Table 5. Band gap of some solids
Material	$E_g$ (eV)
La3NbO7	3.9
Ba5Nb4O15	3.8
PbFe0.5Nb0.5O3	2.67
GaNb4S8	0.13
NbC0.5	0
Nb5Sb4	0
GaNb4Se8	0.12
NbN0.8	0
Nb2Sn2O7	2.3
Hg2Nb2O7	1.8